Bi₄B₂O₉ has a forbidden gap of 3.02 eV.

What is the forbidden gap of manganese bismuthide? It has none, as it is a metal.

Bi₂ZnOB₂O₆ is characterized by a forbidden gap of approximately 3.03 eV.

For Bi₄Cl₃IO₄, E_g = 2.24 eV.